Some typical values of the band-gap energy are 1.3 eV for OsAsS and 1.39 eV for ReSeS.